composition & method & in-plane stiffness [N/m] \\
\hline
C (P63/mmc, few layer, 2 layers, AB-stacked bilayer graphene) & experiment & 684 \\
C (P63/mmc, monolayer, graphene monolayer) & experiment & 349 \\
WS2 (P63/mmc, monolayer) & experiment & 188 \\
WSe2 (P63/mmc, monolayer) & experiment & 168 \\